Cu₆Si₆O₁₈ has a bandgap of 3.52 eV.

What is the bandgap of Si? It is 1.12 eV.

With a bandgap of 2.54 eV, Li₂In₂SiSe₆ is a semiconductor.

The bandgap of Mg₃Al₂Si₃O₁₂ is 8.7 eV.